Laboratory data

formula, source, value [memu/g]
"Bi2Te3 (R-3m, nanostructure, 295 K): Room-temperature saturation magnetisation per gram of undoped liquid-exfoliated Bi2Te3 flakes (the powder is diamagnetic before exfoliation); the authors ascribe it, from calculations only, to Bi-on-Te antisites on the 6-fold site together with Te vacancies, whose amount was not measured", experimental, 15.83